ThGa4Co has no band gap: it is a metal.

Sn3Th has no band gap: it is a metal.